Ti0.96Cu0.04O2
Band gap: 3.06 eV

Sr0.95Ti0.995Cu0.005O3
Band gap: 3.3 eV